Rb₂TiCu₂S₄ is a semiconductor with a gap of approximately 2.19 eV.

K₂Cu₂GeS₄ has a 2.3 eV gap.

The gap in Cu₃PSe₄ amounts to 1.35 eV.

The gap of Cu₆PS₅Cl is about 2.22 eV.

Ag1.5Cu1.5PS4 is a semiconductor with a gap of 2.37 eV.

CsCuBr₃ is characterized by a gap of about 1.8 eV.